How wide is the bandgap in Ca2ZnN2? It's around 1.6 eV. The accepted value for the bandgap of C7H8N2O2 is 2.49 eV. Eg(Li0.9Zn0.1Ge1.9Ga0.1N3) = 3.72 eV. TaON (P21/c) (Eg = 2.4 eV) is a semiconductor. Ca5Sb2(NH)2 is a semiconductor with a bandgap of 1.88 eV. Trimagnesium dinitride (Mg3N2) has a wider bandgap (2.8 eV) than yttrium(III) nitride (1.5 eV). The bandgap in copper tantalum nitride (CuTaN2) amounts to 1.5 eV. Ni3ZnN is a metallic conductor, and has no bandgap. For Li3SrMnN3, Eg = 1.11 eV.